YTiO₃
Band gap: 1.0 eV

ferric titanate (Fe₂TiO₅)
Band gap: 2.2 eV

TiNi₂Sn
Band gap: 0 eV

Sr₃Ti₂O₇
Band gap: 3.2 eV

Ca₃Ti₂O₇
Band gap: 3.94 eV

Zr0.8Ti0.2S3
Band gap: 1.65 eV

RbTiPO₅
Band gap: 3.35 eV

CBTi (CaBi₄Ti₄O₁₅)
Band gap: 3.36 eV

IrTi
Band gap: 0 eV

titanium oxyfluoride (TiOF₂)
Band gap: 2.97 eV